Sr2MgSi2O7 has a band gap of 7.0 eV.

Consider Sr4Ta2O9, which has a band gap of around 4.81 eV.

How wide is the band gap in KSr4B3O9? It's around 3.91 eV.

Sr2NiTeO6's band gap is approximately 3.71 eV.